Reported measurements

[measured] Gd2Ti2O7 (Fd-3m, powder, pyrochlore): unit cell = a = 10.17 Å
[measured] TiFe0.9Al0.1 (Pm-3m): unit cell = a = 2.996 Å
[measured] ZrSiO4 (I41/amd): unit cell = a = 6.604 Å, c = 5.978 Å, 10.86 Å³ per atom
[measured] CeGe2Ir2 (P4/nmm): unit cell = a = 4.24 Å, c = 10.09 Å, 18.14 Å³ per atom
[measured] Cs2NaInCl6 (Fm-3m, powder, cubic double perovskite, 300 K): unit cell = a = 10.53 Å
[measured] C3H3O2N2 (P21/c, 120 K): unit cell = 9.65 Å³ per atom
[measured] Ti0.96Cu0.04O2 (I41/amd): unit cell = a = 3.791 Å, c = 9.539 Å
[measured] NaFeF3 (Cmcm, 300 K): unit cell = a = 3.138 Å, b = 10.209 Å, c = 7.459 Å, 11.95 Å³ per atom
[measured] YbNi0.2Cu0.8Al (P-62m, hexagonal ZrNiAl type, 300 K): unit cell = a = 6.914 Å, c = 3.988 Å
[measured] Cu10Sn3 (P63): unit cell = a = 7.33 Å, c = 7.864 Å, 14.07 Å³ per atom
[measured] Eu2ZnP2 (Cmc21): unit cell = a = 4.178 Å
[measured] LiCa0.94Sr0.06MgSiN3 (C2/m, 293 K): unit cell = a = 5.574 Å, b = 9.844 Å, c = 6.017 Å
[measured] MnO2 (Cmmm): unit cell = a = 4.388 Å, b = 7.6 Å, c = 2.865 Å, 7.96 Å³ per atom
[measured] BaTeO4 (P21/c, 295 K): unit cell = a = 5.908 Å, b = 5.019 Å
[measured] Zn3Mo2O9 (P21/m): unit cell = a = 7.757 Å, b = 7.132 Å, c = 8.37 Å
[measured] CeAgAs2 (Pbcm, orthorhombic ordered variant of HfCuSi2 type, Pmca setting): unit cell = b = 5.77 Å, c = 21.007 Å
[measured] CsFeH4Cl3O2 (Pcca): unit cell = a = 8.981 Å, b = 7.213 Å, c = 11.387 Å, 16.76 Å³ per atom
[measured] Mg0.8Al0.1Li0.1B2 (P6/mmm, hexagonal AlB2-type (C32)): unit cell = a = 3.08 Å, c = 3.474 Å
[measured] TlInTe2 (I4/mcm): unit cell = a = 8.494 Å
[measured] Cu2CdGeSe4 (I-42m, tetragonal stannite): unit cell = a = 5.748 Å, c = 11.053 Å
[measured] CuC4O6N8H4Br2 (P21/c, 298 K): unit cell = 11.94 Å³ per atom
[measured] CsAgO (I-4m2): unit cell = a = 10.243 Å, c = 6.168 Å, 26.96 Å³ per atom
[measured] CoAgF5 (C2/c, 293 K): unit cell = 13.41 Å³ per atom
[measured] EuZrSe3 (Pnma): unit cell = a = 8.849 Å, b = 3.937 Å, c = 14.348 Å, 24.99 Å³ per atom
[measured] CeCrGe3 (P63/mmc, polycrystal, 295 K): unit cell = a = 6.15 Å, c = 5.719 Å
[measured] Pr3Si2S8Cl (C2/c): unit cell = 23.02 Å³ per atom
[measured] BaGa2Si2O8 (C2/c): unit cell = 14.66 Å³ per atom
[measured] HoP (Fm-3m): unit cell = a = 5.62 Å, 22.19 Å³ per atom
[measured] C3H2O3NF4 (P-1, 293 K): unit cell = 11.69 Å³ per atom
[measured] Ba2FeBiS5 (Pnma, 293 K): unit cell = a = 12.121 Å, b = 8.913 Å, c = 8.837 Å, 26.52 Å³ per atom
[measured] Cu2Te2Br2O5 (P-4, powder, 25 K): unit cell = a = 7.777 Å, c = 6.369 Å
[measured] NpSb (Fm-3m): unit cell = a = 6.254 Å, 30.58 Å³ per atom